NaF (Fm-3m, 300 K) | measured | Poisson's ratio 0.24
Ti2Nb3C2N3 (Fm-3m) | measured | Poisson's ratio 0.23
Fe2CoO4 (Fd-3m, polycrystal, 95% dense) | measured | Poisson's ratio 0.31
ZnSe (F-43m) | measured | Poisson's ratio 0.3